gadolinium sesquichloride
Band gap: 0.85 eV

Gd3Ga3Al2O12
Band gap: 5.96 eV

Rb2Gd4Cu4S9
Band gap: 1.94 eV

Gd2CCl2
Band gap: 0.39 eV

CsCdGdSe3
Band gap: 2.6 eV

gadolinium titanate (Gd2Ti2O7)
Band gap: 3.5 eV